Pu2TeO2 has a 0.65 eV forbidden gap.

Consider YTaN2O, which has a forbidden gap of 2.1 eV.

BaNb2O6 is known to have a forbidden gap of 3.77 eV.

Ti0.875V0.125O2 is a semiconductor with a forbidden gap of 2.59 eV.